| Crystal | Band gap (eV) |
|---|---|
| lithium magnesium nitride (LiMgN) | 3.3 |
| lithium thiogallate | 4.15 |
| Li2CoSnS4 | 2.42 |
| lithium gallium diselenide | 3.57 |
| Li2BaGeS4 | 3.66 |
| trilithium nitride | 2.2 |
| Li0.062Ni0.938O | 3.89 |
| LiSi2N3 | 6.4 |
| Li2Cd3(SeO3)4 | 4.88 |
| lithium lutetium fluoride (LiLuF4) | 11.0 |